Some typical values of the band gap are 3.3 eV for Ba₂CdTeO₆, 0 eV for Cd₂Re₂O₇, 2.25 eV for EuCdGeSe₄ and 2.7 eV for Cd₃PCl₃.